The gap is 0 eV for CuTe2 and 1.55 eV for EuCu2SnSe4.